Band gap
- Ga₂SeTe₂: 1.27 eV
- Tl₂CdGeSe₄: 1.71 eV
- Cu₂CdSnSe₄: 0.94 eV
- Bi₂Pd(SeO₃)₄: 2.06 eV
- Cs₂CdSn₃Se₈: 2.16 eV
- CaSe: 3.85 eV